By experiment, one obtains for GdFSO4 (Pnma) a unit cell of a = 8.436 Å, b = 7.018 Å, c = 6.434 Å.